The valence and conduction bands of In4SnSe4 are separated by 1.6 eV. Se0.5Te0.5 is a semiconductor with a forbidden gap of about 0.75 eV. The forbidden gap of Ba2GaSe4 is approximately 1.63 eV. The valence and conduction bands of PbSeO3 are separated by about 3.17 eV.